Experimental results

## Cs(OsO3)2 (Fd-3m, polycrystal): Initial volume compressibility alpha of cubic CsOs2O6, from a fit of dV/V0 = -alpha*P + beta*P^2 to structural data up to 7 GPa (positive alpha means the cell shrinks under pressure; beta = 0.000198 per GPa^2)
Experimental results
value: 0.00756 1/GPa

## UCoGa (P-62m): Initial relative slope of the ferromagnetic Curie temperature with hydrostatic pressure, dln(Tc)/dP; negative means compression lowers Tc (48.8 K at ambient pressure, 46.0 K at 0.73 GPa, 44.5 K at 1 GPa)
Experimental results
value: -0.09 1/GPa

## Al2SiO5 (P-1): Linear compressibility of kyanite along the stiffest principal axis of the strain ellipsoid, zero-pressure intercept of a fit to 4.56 GPa (positive means shortening under hydrostatic pressure)
Experimental results
value: 0.00145 1/GPa

## AsS (C2/c, C2/c setting): Linear compressibility of beta-As4S4 along c (8.896 A, C2/c setting) at zero pressure, -(1/c) dc/dP, positive for shrinking, from hydrostatic data to 2.86 GPa
Experimental results
value: 0.0256 1/GPa

## MgB2 (P6/mmm, powder, 295 K): Fractional change of the lattice constant c per GPa of hydrostatic pressure, (1/c0) dc/dP, linear fit from 0 to about 0.6 GPa at room temperature (negative means c shrinks)
Experimental results
value: -0.00307 1/GPa

## AgGaSe2 (I-42d, along c): Linear compressibility of the c axis of AgGaSe2 under hydrostatic pressure (not biaxial strain), -(1/c) dc/dP near zero pressure; positive means c shrinks as pressure rises
Experimental results
value: 0.01007 1/GPa

## InN (P63mc): Relative increase of the electron effective mass with hydrostatic pressure, d ln m*/dp, deduced from the electron mobility measured under pressure, in n-type wurtzite InN with 4.2e17 electrons per cm3 (positive: mass rises on compression)
Experimental results
value: 0.056 1/GPa

## MgTi2O5 (Cmcm): Linear compressibility -(1/d)(dd/dP) of the mean M1-O bond (Mg-rich octahedron) under hydrostatic pressure up to 7.51 GPa; positive means the bond shortens
Experimental results
value: 0.00243 1/GPa

## Ti2InC (P63/mmc, powder, along c): Initial slope of the relative lattice constant c/c0 with quasi-hydrostatic pressure (not biaxial strain): linear term of a quadratic fit up to 53 GPa at room temperature. Negative means that c shrinks under compression
Experimental results
value: -0.0025 1/GPa

## NbS2 (R3m, 3-layer polytype, along c): Linear compressibility along c (across the layers), -(1/c0) dc/dP, for pressures up to 1 GPa; positive means c shrinks; uncertainty 0.004 per GPa
Experimental results
value: 0.011 1/GPa

## CdCO3 (R-3c, powder, 295 K): Linear compressibility of the hexagonal c axis, -d(c/c0)/dP, between about 4 and 10 GPa at room temperature (positive means c shrinks under pressure)
Experimental results
value: 0.0057 1/GPa

## C (P63/mmc, in the basal plane): Logarithmic pressure derivative d ln m*/dP of the in-plane cyclotron mass of the majority electrons in semimetallic graphite, hydrostatic pressure up to 1.7 GPa; positive means heavier under compression; uncertainty 0.03 per GPa
Experimental results
value: 0.17 1/GPa